BaSiN2's band gap is about 4.1 eV.

The valence and conduction bands of CdSiAs2 are separated by 1.55 eV.